Consider Sr2MnGe2O7, which has a band gap of 3.5 eV.

For germanium disulphide, the band gap is around 3.4 eV.

Sm(FeGe)2 has a band gap of 0 eV. It is a metal.

E_g(CsSmGeSe4) = 2.2 eV.

Li2PbGeS4 is a semiconductor. Its band gap is approximately 2.41 eV.

Ge7Ir3 has no band gap: it is a metal.

What is the band gap of ZnGeGaN3? It is around 3.03 eV.

The conduction band of Cu2GeS0.6Se2.4 lies 1.07 eV above its valence band.

The band gap of Ge10Lu5Rh4 is 0 eV, as it is metallic.

For La4Ge3S6O6, E_g = 3.67 eV.